The bandgap is 0.9 eV for In4S5, 2.42 eV for Li2CoSnS4, 2.2 eV for La5Ti2AgS5O7, 2.32 eV for Ca2SnS4, 0 eV for MnTa4S8, 1.46 eV for ZrSSe, 1.88 eV for BaHf0.331Zr0.669S3, 1.94 eV for Er2Ti2S2O5, 1.4 eV for Cu2Sn0.5Si0.5S3 and 2.24 eV for GaS0.37Se0.63.